Si2Sb2Te5 and Ba2In2Si3O10S have band gaps of 0.62 and 4.64 eV, respectively.

Li2In2SiSe6 has a band gap of around 2.54 eV.

The accepted value for the band gap of Cu2.07Zn1.06Ge0.86Si0.10Se4 is approximately 1.36 eV.